| Material | E_g (eV) |
|---|---|
| Ir3Y | 0 |
| Y2Ir2O7 | 0.4 |